Band gap
- CaIr2: 0 eV
- La3Ir3O11: 0.06 eV
- CeIrIn5: 0 eV
- YIr2Si2: 0 eV
- KHgSbSe3: 1.85 eV
- potassium iodate: 4.02 eV
- KY(WO4)2: 4.3 eV
- tetrapotassium hexaniobate: 3.3 eV
- potassium fluorosilicate: 9.6 eV
- potassium hexaiodotellurate(IV) (K2TeI6): 1.38 eV